## NiAs (P63/mmc, powder): Lattice constant c of the orthorhombic Cmc21 superstructure of NiAs at room temperature (the same axis as c of the hexagonal P63/mmc subcell)
Experimental results
value: 5.033 A

## LiNbO3 (R3c, powder): Length of the three long Fe-O bonds of mostly Fe2+ on the Li site in reduced LiNbO3 with 1 mol% Fe (the long Li-O bond in the undoped crystal is about 2.26 A)
Experimental results
value: 2.18 A

## AlHO2 (Pmn21, 295 K): Lattice constant along the twofold screw axis (a in P21nm, c in standard Pmn21) at 3.16 GPa, down from 4.7202 A at ambient pressure
Experimental results
value: 4.6825 A

## SnO2 (Pa-3, powder): Cubic lattice constant a of pyrite-type (Pa-3) SnO2 held at 38 GPa and room temperature (absolute value; down from 4.9052 A at 28.8 GPa)
Experimental results
value: 4.8728 A

## TaSe2 (P63/mmc, 80 K): Lattice constant c of 2H-TaSe2 at 80 K under 15.5 GPa of hydrostatic pressure (down from 12.579 A at 0.3 GPa and 150 K)
Experimental results
value: 11.362 A

## ZrTe2 (P-3m1, 288 K): Metal-Te bond length, averaged over Ti and Zr on their shared site, with half of the Zr in ZrTe2 replaced by Ti (Ti0.5Zr0.5Te2); shorter than the 2.8982 A quoted for pure ZrTe2
Experimental results
value: 2.8205 A

## NaAlSi (P4/nmm, powder, 295 K): Al-Si bond length under 2.2 GPa of hydrostatic pressure (compression on all axes, not biaxial strain), down from 2.5983 Å at 0.25 GPa
Experimental results
value: 2.5635 A

## NiS (P63/mmc): Lattice constant a (hexagonal axes, 9 formula units per cell) of NiS in the R3m millerite structure, the polymorph that replaces the NiAs type at low temperature; measured at room temperature
Experimental results
value: 9.619 A

## CrPS4 (C2/m, powder, 4 K): Lattice constant a of the conventional monoclinic chemical cell at 4 K, in the A-type antiferromagnetic state (ferromagnetic layers alternating in sign along c); the value itself, not a change
Experimental results
value: 10.851 A

## CH6BF4N3 (R3m, 295 K): Lattice constant c (hexagonal axes, perpendicular to the hydrogen-bonded sheets) of R3m guanidinium tetrafluoroborate under a hydrostatic pressure of 0.67 GPa at 295 K; the value itself, not a change
Experimental results
value: 8.5486 A

## Li (Fm-3m, powder, 20 K): Cubic lattice constant a of Li in the bcc structure (Im-3m) at 20 K and ambient pressure
Experimental results
value: 3.4785 A

## LaSi2Ru3 (P6/mmm, polycrystal): Lattice constant c of LaRu3Si2 indexed in the c-doubled hexagonal cell (space group given as P63/m or P63; comparable with twice the P6/mmm c); the value itself, not a change
Experimental results
value: 7.13 A

## TiZnO3 (R-3, powder): Shorter of the two (Zn,Mg)-O bond lengths, averaged over Zn and Mg on the shared site, in ilmenite ZnTiO3 with 50% of the Zn replaced by Mg (absolute length; 2.053 A at 20% Mg)
Experimental results
value: 2.022 A

## InP (F-43m): Ga-P nearest-neighbour bond length in In0.70Ga0.30P (30% of the In replaced by Ga); the same study finds 2.342 A in pure GaP and 2.531 A for In-P in pure InP
Experimental results
value: 2.363 A

## MnSO4 (Cmcm, powder, 4.2 K): Period along the a axis (about 6a) of the cycloidal spin spiral in antiferromagnetic MnSO4 at 4.2 K, which modulates an order of ferromagnetic (001) Mn sheets antiparallel to adjacent sheets; a magnetic period, not a lattice distortion
Experimental results
value: 30 A

## In3S4 (Fd-3m, powder): Mean octahedral (Fe,In)-S bond length in the spinel Fe0.85In2.1S4, with Fe on the octahedral sites only; 2.2% shorter than the 2.63 Å of Fe-free In2.67S4
Experimental results
value: 2.571 A

## V3S4 (C2/m, powder): Layer-stacking lattice constant (c of the I2/m cell, spanning two full metal layers and two half-vacant layers) of V3S4 with one third of the V replaced by Fe, FeV2S4; the absolute length, not a change
Experimental results
value: 11.257 A

## YBi2ClO4 (P4/mmm, powder): Bi-Cl distance in Bi2Y0.8Cd0.2O4Cl, where Cd replaces 20% of the Y (not Bi); barely longer than the 3.3483 A of undoped Bi2YO4Cl
Experimental results
value: 3.3501 A

## Bi2TeSe2 (R-3m, powder): lattice constant a (hexagonal axes) of the R-3m phase compressed to 7.9 GPa (4.2026 A at 0.4 GPa)
Experimental results
value: 4.0361 A

## Bi2TeSe2 (R-3m, powder): Lattice constant c (hexagonal axes) of rhombohedral Bi2Se2Te compressed to 10.7 GPa, where the monoclinic C2/m phase first appears
Experimental results
value: 27.421 A

## InCuSe2 (I-42d): Measured (400) plane spacing (a/4) of chalcopyrite Cu0.8In0.8Mn0.4Se2, in which Mn replaces 20% of both Cu and In; up from 1.4445 Å in undoped CuInSe2
Experimental results
value: 1.4491 A

## TiZnO3 (R-3, powder): Longer of the two (Zn,Mg)-O bond lengths, averaged over Zn and Mg on the shared site, in ilmenite ZnTiO3 with 20% of the Zn replaced by Mg (absolute length; it shortens as Mg is added, to 2.189 A at 90% Mg)
Experimental results
value: 2.258 A

## K2PdCl4 (P4/mmm, 290 K): Pd-halogen bond length, averaged over the disordered Cl/Br site, with 76% of the Cl replaced by Br (2.313 A in pure K2PdCl4)
Experimental results
value: 2.422 A

## InTe (I4/mcm, powder, 80 K): Bond length from Se to its two nearest (tetrahedral-site) In atoms in InTe0.8Se0.2, with 20% of Te replaced by Se, at 80 K; the In-Te bond in pure InTe is 2.821 A
Experimental results
value: 2.607 A

## BaTiO3 (Pm-3m, film, 48 nm): Out-of-plane cell length of the BaTiO3 layers in a (001) (BaTiO3)1/(SrTiO3)1 superlattice on SrTiO3, taken from X-ray peaks with the SrTiO3 layers assumed to keep their bulk spacing (bulk tetragonal BaTiO3 has c = 4.038 A)
Experimental results
value: 4.149 A

## K2PdCl4 (P4/mmm, 290 K): Pd-halogen bond length, averaged over the disordered Cl/Br site, with 36% of the Cl replaced by Br (2.313 A in pure K2PdCl4)
Experimental results
value: 2.375 A

## TiS (R-3m): Lattice constant a of TiS in the NiAs-type (P63/mmc) form, rather than the R-3m form
Experimental results
value: 3.299 A

## InP (F-43m): Lengthening of the Ga-P nearest-neighbour bond on going from pure GaP to the limit of dilute Ga on In sites in InP (positive means longer in InP)
Experimental results
value: 0.038 A

## AlHO2 (Pmn21, 295 K): Lattice constant along the octahedral chains (c in P21nm, a in standard Pmn21) at 7.85 GPa, down from 2.8278 A at ambient pressure
Experimental results
value: 2.8017 A

## Ce (Fm-3m): Lattice constant c of orthorhombic Cmcm (alpha-uranium type) alpha'-Ce at 58 kbar
Experimental results
value: 5.215 A

## P (R-3m, 295 K): Hexagonal stacking-axis lattice constant c of A7 phosphorus under 10.0 GPa of pressure at room temperature, measured on compression (smaller than the 9.010 A at 3.0 GPa)
Experimental results
value: 8.604 A

## CuI (F-43m, film): Out-of-plane lattice constant of a CuI film after Se ion implantation (8.0e15 ions/cm2, non-uniform in depth, estimated peak 6.5 at% Se), down by 0.023 A from 6.085 A unimplanted; the authors describe this as lattice relaxation on implantation, so it is not a pure dopant size effect
Experimental results
value: 6.062 A